E_g(AgBi₃S₅) = 0.6 eV.

Ba₃In₂Ag₂Se₂O₅'s band gap is around 1.44 eV.